What is the bandgap of Os2Zr? It has none, as it is a metal.

ZrGe is a metal, with no bandgap.

The bandgap of IrSiZr is 0 eV, as it is metallic.

ZrS2 is characterized by a bandgap of around 1.68 eV.

Zr2Si is metallic, so its bandgap is 0 eV.

Zr5Ge3 is metallic, so its bandgap is 0 eV.

The valence and conduction bands of ZrSiO4 are separated by 6.5 eV.

The valence and conduction bands of BaZrO3 are separated by approximately 5.3 eV.

For ZrNiSn, the bandgap is about 0.46 eV.

What is the bandgap of BaHf0.64Zr0.36S3? It is 1.96 eV.